Reported measurements

[measured] Sr2ErRuO6 (P21/c, at 4.2 K, by neutron diffraction, for Er): ordered moment = 4.59 μB
[measured] FeCr2S4 (Fd-3m, at 4 K, by neutron diffraction, on a powder, for Fe): ordered moment = 3.69 μB